Table 8. Bandgap of some solids
Material	E_g (eV)
Cu3DyS3	1.6
CuNb3O8	1.3
CuSe2Cl	1.45
Cu3SbSe3	0.95